The band gap of Ca2Al3Si4 is 0 eV, as it is metallic. Cu1.93Zn0.98Si1.03Se4 has a 2.22 eV band gap. GdPt3Si has a band gap of 0 eV. It is a metal. Ca6SiGeO2 ($E_g$ = 0.84 eV) is a semiconductor.